Table 3. Energy gap of some solids
Material	Eg (eV)
Cr₂Ge₂Te₆	0.6
AgIn₅Te₈ (alloy)	0.99
Cs₂TeI₆	1.5
ZrGeTe₄	0.5